{"formula": "C14H14B2CuN2O8S4 (P-1, 298 K)", "source": "measured", "unit cell": "11.39 Å³ per atom"}